Ca2.5Sr0.5Ti2O7 is known to have a band gap of 3.9 eV. The band gap in Ca2MgSi2O7 amounts to 7.0 eV. For Ca3Cu2O4Cl2, the band gap is 1.4 eV. The valence and conduction bands of CaLa4Ti4O15 are separated by 3.79 eV.